Laboratory data

Measurements on Li2SiO3 (Cmc21, 298.15 K) yield a heat capacity of 99.12 J/(mol K).